| Compound | E_g (eV) |
|---|---|
| NdGaO3 | 3.8 |
| NdAl4Ge2Au | 0 |
| Li2Nd2Ti3O10 | 3.65 |
| Nd2SO2 | 4.28 |
| Nd2O3 | 4.6 |
| NdFeO3 | 2.06 |